| Compound | Energy gap (eV) |
|---|---|
| Cd(SbO3)2 | 3.48 |
| Sm2Mn3Sb4S12 | 1.5 |
| Rb3Sb | 1.0 |
| LaSb2 | 0 |